Some typical values of the band gap are 3.84 eV for Li0.031Ni0.969O, 2.2 eV for NiMoO4 (C2/m), 0 eV for CaNi2, 0 eV for trinickel aluminide (Ni3Al), 0 eV for BiNi, 3.85 eV for nickelous oxide, 0 eV for Pt0.5Ni0.5, 0 eV for LaNi2, 0 eV for CeNi9Si4 and 1.8 eV for nickel chromite (NiCr2O4).